Measured properties

C3H7O2N (P-1, at 265 K, by torsion and mass effusion) | lab-measured | sublimation enthalpy 77.7 kJ/mol